Bandgap
- CeYbS3: 1.3 eV
- CeRuSi3: 0 eV